$E_g$(Cs2Tl2Cl6) = 2.5 eV.

What is the band gap of cesium magnesium trichloride? It is 8.5 eV.